Values from experiment

Task: give the experimental result for LiCl (Fm-3m, 300 K).
Answer: unit cell a = 5.14 Å

Q: What unit cell has been measured for Na3TaF8 (C2/c)?
A: 12.42 Å³ per atom.

Q: What unit cell has been measured for TlV2AgO6 (C2/c)?
A: a = 10.736 Å, b = 10.227 Å, c = 5.83 Å.

Task: give the experimental result for Cr3Te4 (C2/m, powder).
Answer: unit cell a = 13.977 Å, b = 3.93 Å, c = 6.862 Å